The band gap of YbNi2Ge2 is 0 eV, as it is metallic. The band gap of CeIn2Ni9 is 0 eV, as it is metallic.